| Crystal | Energy gap (eV) |
|---|---|
| Sn₃Sb₂ | 0 |
| Cu₂BaSnS₄ | 1.95 |
| URuSn | 0 |
| AlSnBO₄ | 3.73 |
| Ge0.825Sn0.175 | 0.38 |
| Sn1.03Te | 0.21 |